Measurements on SbO2 (C2/c) yield a unit cell of 12.66 Å³ per atom.
Measurements on Pr4Ni3O10 (P21/c, 298 K) yield a unit cell of c = 5.382 Å.